The valence and conduction bands of Ce4Si3S12 are separated by approximately 2.38 eV. FeSi4P4 exhibits a bandgap of 1.18 eV. The valence and conduction bands of SiC (α) are separated by approximately 3.0 eV. KEuSiS4 has a bandgap of about 1.72 eV. Take the bandgap of ruthenium monosilicide to be 0.26 eV. Li2PbSiS4 is known to have a bandgap of around 2.51 eV. Silicon dioxide (SiO2) (Eg = 9.0 eV) is an insulator. TbCo9Si4 is a metallic conductor, and has no bandgap. What is the bandgap of Mg2Ge0.2Si0.8? It is approximately 0.79 eV. Beryllium orthosilicate (Be2SiO4)'s bandgap is 8.5 eV.